Measured properties

composition	unit cell (experimental)
LiGd6B3O14 (P21/c)	12.45 Å³ per atom
Gd2Al6Si4Au (R-3m, 293 K)	a = 4.175 Å, c = 50.593 Å, 19.58 Å³ per atom
Zr0.9Ti0.1O2 (P21/c)	a = 5.134 Å, b = 5.178 Å, c = 5.32 Å
ZnCu2GeSe4 (I-4)	a = 5.61 Å
LaPb3 (Pm-3m)	a = 4.903 Å
HoNi2B2C (I4/mmm, 295 K)	a = 3.518 Å, c = 10.528 Å
S (Fddd, 293 K)	a = 10.495 Å, b = 12.788 Å, c = 24.943 Å, 26.15 Å³ per atom
YbInPd2 (Fm-3m, powder, 295 K)	a = 6.66 Å